Eg(cadmium phosphorus triselenide) = 2.28 eV.

AGSe (AgGaSe2)'s band gap is 1.8 eV.

For Cs5P5Se12, the band gap is 2.17 eV.

YMo6Se8 is a metal (Eg = 0 eV).

What is the band gap of Cs2MnP2Se6? It is around 2.19 eV.

The accepted value for the band gap of FeAsSe is around 0.6 eV.

The accepted value for the band gap of K2Ag2SnSe4 is about 1.8 eV.

Ce4Se3O4 is a semiconductor. Its band gap is 1.69 eV.

Another example is SnS1.62Se0.38, with a band gap of about 1.79 eV.

K4GeSe4's band gap is about 2.46 eV.